Cs2PtBr6
Band gap: 1.88 eV

Cs2KBiCl6
Band gap: 3.35 eV

Cs3Sb
Band gap: 1.6 eV

CsBi2
Band gap: 0 eV

CsNbWO6
Band gap: 3.5 eV

CsCdTmTe3
Band gap: 2.01 eV